Forbidden gap
- plutonium beryllide (PuBe13): 0 eV
- Pu3S4: 0.5 eV
- rubidium chloride: 8.29 eV
- RbEr2AsS7: 2.42 eV